The accepted value for the band gap of C8H22N2O20 is about 4.01 eV. The conduction band of C24H56BiI9N4 lies 1.58 eV above its valence band.